Some typical values of the bandgap are 2.77 eV for Cs2BiAgCl6, 1.7 eV for CsHfCuS3, 2.44 eV for Cs2TiAg2S4, 1.4 eV for CsSnI2Br, 2.52 eV for Cs3Bi1.6Sb0.4Br9, 6.2 eV for CsI, 3.3 eV for CsSn2Br5, 2.72 eV for Cs2Ag2SnS4, 1.8 eV for CsCuBr3 and 3.5 eV for CsTaWO6.